Consider Ba(CuSe)2, which has a band gap of 1.63 eV.

The conduction band of BaV2SeO8 lies 2.13 eV above its valence band.

It takes 3.5 eV to lift an electron across the band gap of KBa2Ta3O10.

Consider BaZr0.5Sn0.5O3, which has a band gap of about 4.2 eV.

BaRu2As2 is a metal (Eg = 0 eV).

Another example is BaO, with a band gap of about 4.0 eV.